Gap
- LaFS0.25Se0.75: 2.28 eV
- MgF2: 12.2 eV
- LiSrAlF6: 10.4 eV
- Sn3PO5F: 3.62 eV